CrGaCo2 (Fm-3m): Extent of the solid solution of Si on the Ga site of Co2CrGa: the largest fraction x of Ga replaced by Si at which Co2Cr(Ga1-xSix) was obtained as a single phase | experimental | value 0.5 fraction of Ga sites